The bandgap of MoC0.5B0.5 is 0 eV, as it is metallic.

The valence and conduction bands of C₁₄H₁₄N₂O₂ are separated by 2.5 eV.